The bandgap is 3.87 eV for Na₂SrSiS₄, 2.0 eV for triboron silicide (SiB₃), 0 eV for Rh₃Si₅Y₂ and 4.35 eV for Sr₂SiS₄.